AgI (wurtzite)
Bandgap: 3.0 eV

KAg2PS4
Bandgap: 2.92 eV